It takes 0.34 eV to lift an electron across the energy gap of CoP₂. How wide is the energy gap in CeRu₄P₁₂? It's about 0.08 eV. CdGeP₂ has a 1.8 eV energy gap. P₃Pd₇ is a metal, with no energy gap. What is the energy gap of MgSiP₂? It is about 2.03 eV. Consider AsP, which has an energy gap of approximately 0.23 eV.